Sr3BiN exhibits an energy gap of around 0.89 eV. SrRu4Sb12 is metallic, so its energy gap is 0 eV. Strontium dodecaaluminate (SrAl12O19) is an insulator with an energy gap of around 7.6 eV. How wide is the energy gap in Sr2Ni0.8Zn0.2TeO6? It's around 3.76 eV.